Table 5. Band gap of some solids
Material	E_g (eV)
K₂Cr₃As₃	0
K₂PdC₂	2.55
KBiSe₂ (alloy)	0.84
K₃Cu₃Th₂S₇	2.49
KSb₅S₈	1.82
KInSnS₄	2.3
KC₆	0
KSmGeSe₄	2.2
KHg	0
KCu₃S₂	1.46